Laboratory data

Measurements on Ba4Bi2O (I4/mmm, 298 K) yield a unit cell of a = 5.266 Å.

Measurements on Eu3F4S2 (I4/mmm) yield a unit cell of c = 19.282 Å.

Measurements on Tm2CuTe2S2O14 (P-1, 298 K) yield a unit cell of 13.17 Å³ per atom.

Measurements on Cs2WO1.3Cl4.7 (Fm-3m) yield a unit cell of a = 10.208 Å.

By experiment, one obtains for KBa2Ni2F9 (R-3m, 293 K) a unit cell of a = 5.775 Å, c = 20.756 Å.

By experiment, one obtains for SnS (Pnma) a unit cell of b = 3.978 Å.

By experiment, one obtains for PtSb (P63/mmc) a unit cell of a = 4.132 Å, c = 5.483 Å.

By experiment, one obtains for AsS (P21/c, 293 K) a unit cell of 24.96 Å³ per atom.

By experiment, one obtains for Mn3Cu0.5Zn0.5N0.95 (Pm-3m, 10 K) a unit cell of a = 3.9 Å.

By experiment, one obtains for Ta2AlC (P63/mmc) a unit cell of a = 3.075 Å, c = 13.83 Å.

By experiment, one obtains for C7H8N2O4S (P-1, 299 K) a unit cell of 10.25 Å³ per atom.

By experiment, one obtains for C9H9NO2 (P-1, 150 K) a unit cell of 9.20 Å³ per atom.

By experiment, one obtains for Tl2SeO4 (Pnma, 291 K) a unit cell of a = 7.927 Å, b = 6.086 Å, c = 10.934 Å, 18.84 Å³ per atom.

By experiment, one obtains for SnSe (Fm-3m) a unit cell of a = 6.02 Å, 27.27 Å³ per atom.

Measurements on GdBi (Fm-3m) yield a unit cell of a = 6.3 Å.

Measurements on La1.8Sr0.2V1.8Mo0.2O6 (Pnma, orthorhombic perovskite, 300 K) yield a unit cell of a = 5.543 Å, b = 7.863 Å, c = 5.556 Å.

Measurements on YbAu3Al7 (R-3c, 293 K) yield a unit cell of c = 21.111 Å.

Measurements on C26H10F2N4S2 (P-1) yield a unit cell of a = 7.161 Å, b = 7.949 Å, c = 9.108 Å.

Measurements on NpIO (P4/nmm) yield a unit cell of a = 4.051 Å, c = 9.193 Å, 25.14 Å³ per atom.

By experiment, one obtains for NpSO (P4/nmm, 100 K) a unit cell of a = 3.809 Å, c = 6.649 Å, 16.08 Å³ per atom.

Measurements on La5Si4 (P41212) yield a unit cell of a = 8.047 Å, c = 15.448 Å, 27.78 Å³ per atom.

Measurements on C8H2F5N2 (P-1, 100 K) yield a unit cell of 10.82 Å³ per atom.

By experiment, one obtains for SrLaI4 (C2/c, 293 K) a unit cell of b = 14.852 Å.

Measurements on BaHo2ZnO5 (Pnma) yield a unit cell of a = 12.342 Å, b = 5.712 Å, c = 7.071 Å, 13.85 Å³ per atom.

By experiment, one obtains for Nb3GeS6 (P63/mcm) a unit cell of a = 5.767 Å, c = 13.518 Å, 19.47 Å³ per atom.

Measurements on K2CeAg3Te4 (Pnma) yield a unit cell of a = 17.198 Å, b = 4.639 Å, c = 15.405 Å, 30.73 Å³ per atom.

Measurements on UPt3 (P63/mmc) yield a unit cell of a = 5.764 Å, c = 4.899 Å, 17.62 Å³ per atom.

Measurements on HoCuGe (P63mc, polycrystal, 300 K) yield a unit cell of c = 7.16 Å.

By experiment, one obtains for La2Ni5C3 (P4/mbm) a unit cell of a = 8.331 Å, c = 4.028 Å, 13.98 Å³ per atom.

Measurements on Ti1.036Fe0.964H1.7 (Cmmm) yield a unit cell of b = 7.036 Å.

By experiment, one obtains for FeSn (P6/mmm) a unit cell of a = 5.297 Å, c = 4.481 Å, 18.15 Å³ per atom.

Measurements on Hg5Cl2O4 (Ibam) yield a unit cell of a = 6.105 Å, b = 11.619 Å, c = 11.71 Å, 18.88 Å³ per atom.